MoRe has no band gap: it is a metal.

For CsMoO₃(IO₃), E_g = 3.1 eV.

Mo₂N has no band gap: it is a metal.

MoWS₄ possesses a band gap of around 1.4 eV.